Values from experiment

TlS (C2, thermal gap from electrical transport) by measurement -> band gap 0.9 eV
Zn0.96Al0.04S (P63mc, nanostructure, UV-vis absorption) by measurement -> band gap 3.43 eV